Table 8. Band gap of some solids
Material	$E_g$ (eV)
ErV2BiO8	2.63
InGaZn9O12	3.02
BaTi4O9	3.7
CsB3O5	7.42
AgNbO3	2.8
BiCuSeO	0.8
Mn2V2O7	1.75
Ni2Mo3O8	1.7
PrMnO3	1.0
Zn2InGaO5	3.23